Al2MnCo (Pm-3m) by measurement -> unit cell a = 2.911 Å
RbMnP (P4/nmm, powder, 12.5 K) by measurement -> unit cell a = 4.266 Å